| Material | Band gap (eV) |
|---|---|
| Sn0.97Ni0.03O2 | 3.76 |
| magnesium monoxide | 7.8 |
| Ba2Ca(BO2)6 | 6.97 |
| silver sulphite (Ag2SO3) | 3.31 |
| magnesium ditantalate | 4.28 |
| trilithium phosphate | 8.0 |